Table 8. Energy gap of some solids
Material	Eg (eV)
NaGe₃P₃	2.06
NaSc(SeO₃)₂	5.5
NaOsO₃	0.1
Na₂In₂SiS₆	3.27